Experimental results

By experiment, one obtains for LiNb0.25Ta0.75O3 (R3c) a unit cell of a = 5.149 Å, c = 13.788 Å.